| Material | Eg (eV) |
|---|---|
| NaLiZnS₂ | 3.41 |
| Na₂ZnSe₂ | 2.9 |
| Na₂ZnGe₂S₆ | 3.25 |
| sodium β-alumina (NaAl₁₁O₁₇) | 6.0 |